Band gap
- K2Hg3Ge2S8: 2.7 eV
- Ag6PS5Cl: 2.01 eV
- PbSnS3: 1.05 eV
- Cu6PS5Br: 2.2 eV